How wide is the band gap in Cs2SnCl5.6Br0.4? It's around 3.87 eV. CsSnCl0.3Br2.7 has a band gap of 1.87 eV. It takes 3.5 eV to lift an electron across the band gap of NiBr2. How wide is the band gap in InBr? It's 2.13 eV. What is the band gap of Cs2SnCl5.77Br0.23? It is about 4.63 eV. What is the band gap of Cu6PS5Br? It is 2.2 eV.